CsYSiS4
Bandgap: 3.8 eV

boron monosulfide
Bandgap: 3.1 eV